SnO2 (P42/mnm, nanostructure, UV-visible diffuse reflectance) | experimental | optical gap 3.4 eV